Table 1. Band gap of some solids
Material	E_g (eV)
trilithium phosphate (Li3PO4)	8.0
PbTa4O11	3.8
cuprous ferrite (CuFeO2)	1.5
Bi3Re3O11	0
zinc orthogermanate	4.68
Zn4B6O12Se	4.42